Another example is CsSn0.66Ge0.34Br3, with a band gap of approximately 1.9 eV.

It takes 2.31 eV to lift an electron across the band gap of Cs₂ZnGe₃Se₈.

For Rb₂Ag₂GeSe₄, the band gap is 1.83 eV.

What is the band gap of YbCu₂Ge₂? It has none, as it is a metal.

Cu₂MnGeS₄ is known to have a band gap of about 2.21 eV.

Cr₂Ge₂Te₆ (E_g = 0.6 eV) is a semiconductor.